Going from Hf₃Co(CuS₄)₂ to Cu0.75Ag0.2InTe2, the band gap rises from 0.22 eV to 0.93 eV.